How wide is the band gap in Cu2CdSnSe4? It's 0.94 eV.

Ca2CuO3 has a 1.7 eV band gap.

Cu2ZnSn0.5Si0.5S4's band gap is 1.7 eV.

For Cu0.675Ga0.62Ge0.365S2, E_g = 2.24 eV.